| Crystal | Band gap (eV) |
|---|---|
| Sr2CaTeO6 | 3.75 |
| CaMnBi2 | 0 |
| Ca2CdTeO6 | 3.9 |
| CaMg2N2 | 3.2 |